| Crystal | Band gap (eV) |
|---|---|
| TlBiP₂Se₆ | 1.23 |
| LiFeP₂O₇ | 2.58 |
| GeP | 0.9 |
| Cs₄GeP₄Se₁₂ | 2.0 |
| BaTi(PO₄)₂ | 3.8 |
| CoP₃ | 0.43 |
| Rh₂P | 0 |
| Eu₃In₂P₄ | 0.5 |
| NbP | 0 |
| CeOs₄P₁₂ | 0.3 |